Antimony telluride exhibits a band gap of 0.3 eV. What is the band gap of CsInTe2? It is around 2.16 eV. It takes around 4.3 eV to lift an electron across the band gap of Te2P2O9. The valence and conduction bands of Cd0.908Zn0.092Te are separated by 1.56 eV. The conduction band of SnTe(PbSe)4 lies about 0.14 eV above its valence band. Digallium tritelluride possesses a band gap of 1.1 eV. GaSe0.32Te0.68 (E_g = 1.77 eV) is a semiconductor. The conduction band of manganese monotelluride lies 1.3 eV above its valence band. The accepted value for the band gap of antimony telluroiodide is about 1.28 eV. How wide is the band gap in GeBi4Te7? It's 0.21 eV.